NbAs is a metal ($E_g$ = 0 eV).

Ar is an insulator whose band gap is 14.2 eV.